{"formula": "KVSO6 (P212121, powder)", "source": "measured", "unit cell": "a = 5.477 Å, b = 8.263 Å, c = 11.1 Å"}
{"formula": "Yb5Au3 (I4/mcm)", "source": "measured", "unit cell": "a = 7.793 Å, c = 14.26 Å, 27.06 Å³ per atom"}
{"formula": "Eu2In4Au3 (P-62m)", "source": "measured", "unit cell": "a = 14.897 Å, c = 4.549 Å, 24.29 Å³ per atom"}
{"formula": "Ba3Zn3TeP2O14 (P321, 293 K)", "source": "measured", "unit cell": "a = 8.474 Å, c = 5.282 Å, 14.28 Å³ per atom"}
{"formula": "Ca5P3ClO12 (P63/m)", "source": "measured", "unit cell": "a = 9.52 Å, c = 6.85 Å, 12.80 Å³ per atom"}
{"formula": "CsCo2Se2 (I4/mmm, 10 K)", "source": "measured", "unit cell": "a = 3.914 Å, c = 14.85 Å"}
{"formula": "Co2C (Pnnm, powder)", "source": "measured", "unit cell": "c = 2.904 Å"}
{"formula": "SrCu2O2 (I41/amd, powder)", "source": "measured", "unit cell": "a = 5.469 Å, c = 9.826 Å"}